PdSSe possesses a bandgap of 0.65 eV. It takes 2.89 eV to lift an electron across the bandgap of NaInS1.5Se0.5. SnS1.4Se0.6 possesses a bandgap of 1.65 eV. The bandgap in Li2BaSiSe4 amounts to about 2.47 eV.